| Material | Eg (eV) |
|---|---|
| Ca2CdP2 | 1.98 |
| CdP4 | 1.0 |
| CsCdAuS2 | 3.06 |
| CsCdBr3 | 4.1 |
| BaCd2P2 | 1.46 |
| Cd5Te4Se | 1.43 |
| Cd2P3I | 1.74 |
| CdLa2O2Se2 | 3.3 |
| Eu(CdP)2 | 1.23 |
| CdIn2Se2S2 | 1.95 |